Reported measurements

formula & method & value [at.% Ni] \\
\hline
Sn4Pd (Ccce): Equilibrium solubility limit of Ni on the Pd site of PdSn4 at 250 °C, as Ni's share of all atoms (20 at.% would be full replacement of Pd) & experiment & 11.6 \\